Table 1. Forbidden gap of some solids
Material	$E_g$ (eV)
CsZnAgS₂	2.12
CsZnDyTe₃	2.12
Zn₃Pb₃TeP₂O₁₄	4.9
BaZnSnSe₄	1.88
Zn₃GaInS₆	3.26
ZnCd₂Se₃	1.99
InGaZn₉O₁₂	3.02
Li₂ZnSnS₄	2.87
BaZnGeSe₄	2.46
ZnS	3.67